Table 4. Band-gap energy of some solids
Material	$E_g$ (eV)
LaOI	4.82
RbI	6.1
I	1.3
Cs2SnI3.18Br2.82	1.52
InSbSe3	1.1
CuIn0.88Ga0.12Se2	1.02
NaInSnS4	2.4
Li2In2GeS6	3.45
In0.8Ga1.2HgSe4	1.89
Ir6In32S21	1.48